The gap is 2.2 eV for Cu3NaSn2O6 and 4.31 eV for Sn3PO4F3.